Eg(Cs₂InAgBr₆) = 2.36 eV. The accepted value for the band gap of AgIn₅Se₈ is approximately 1.1 eV. Eg(K₂Ag₂SnS₄) = 2.66 eV. It takes about 0.82 eV to lift an electron across the band gap of Ag₈SnSe₆. Take the band gap of AgF to be 2.8 eV. Eg(Cs₂AgBr₂I) = 3.53 eV.